Laboratory data

Experiments find that Zr3Pd4P3 (Pnma) has a unit cell of a = 16.387 Å. Experiments find that GaSe (P-6m2, 295 K) has a unit cell of c = 15.95 Å. Experiment gives NdPd3S4 (Pm-3n, powder) a unit cell of a = 6.686 Å. Experiment gives AgI (P63mc) a unit cell of a = 4.58 Å, c = 7.494 Å, 34.03 Å³ per atom.